Values from experiment

[measured] Ti3Al (P63/mmc, polycrystal, 1373 K): Solubility limit of W in Al-rich Ti3Al (about 38 at.% Al) at 1100 °C, in equilibrium with bcc (βTi,W) and TiAl (0.7 ± 0.1 at.% W): value = 0.7 at.%
[measured] CoSn2 (I4/mcm, 523 K): Equilibrium solubility limit of Cu in CoSn2 at 523 K (250 degC), as atomic percent of all atoms in the phase, from equilibrated Sn-Co-Cu alloys: value = 1.6 at.%
[measured] VSi2 (P6422, 723 K): Maximum equilibrium solubility of Zn in hexagonal (C40) VSi2 at 450 °C, as atomic percent of all atoms, from the measured Si-V-Zn isothermal section (a solubility limit, not an energy; the site that Zn occupies is not stated): value = 1 at.%